Lu0.5Tb0.5VO4 is known to have a band gap of approximately 3.0 eV. The band gap of TaBe12 is 0 eV, as it is metallic. Sr2TaInO6 exhibits a band gap of approximately 3.84 eV. TaON (P21/c) exhibits a band gap of about 2.4 eV. The accepted value for the band gap of CaTa2O6 is around 4.0 eV. CuTa2O6 has a 2.4 eV band gap.